ScFeGe (P-62m): Néel temperature below which paramagnetic ScFeGe orders as an incommensurate helimagnet, with wavevector (0 0 0.193) and Fe moments in the ab plane (neither ferromagnetic nor simply alternating from plane to plane) by measurement -> value 36 K
Fe5SiB2 (I4/mcm, polycrystal): Ferromagnetic Curie temperature of Fe4MnSiB2 (Mn in place of 20% of the Fe), 14 K below the literature value of 784 K for unsubstituted Fe5SiB2 by measurement -> value 770 K
Rb2TeBr6 (Fm-3m, polycrystal): Temperature of the minimum of the liquidus and solidus of the continuous cubic Rb2TeBr6-Cs2TeBr6 solid solution, reached with 20% of the Rb replaced by Cs (Cs lowers the melting point of Rb2TeBr6 down to this value) by measurement -> value 918 K
Na2Fe2Se2O (I4/mmm, powder): Néel temperature, below which the Fe moments order antiferromagnetically (paramagnetic above) by measurement -> value 74.8 K